ZnSO11H14 (P212121, powder, at 589 nm, middle principal value) | experimental | refractive index 1.48